Values from experiment

TiIN (Pmmn) | experimental | unit cell a = 3.52 Å, b = 3.94 Å, c = 8.96 Å, 20.7 Å³ per atom
SnC2(SN)2 (P-1) | experimental | unit cell a = 4.92 Å